Na₆ZnSe₄ has a 3.0 eV bandgap.

The bandgap of Re₆Se₈Cl₂ (1.58 eV) is narrower than that of SnS1.76Se0.24 (1.95 eV).

E_g(EuCdGeSe₄) = 2.25 eV.

Cu1.96Zn0.99Ge0.28Si0.74Se4 is known to have a bandgap of about 1.86 eV.

Tl₃AsSe₃ (E_g = 1.3 eV) is a semiconductor.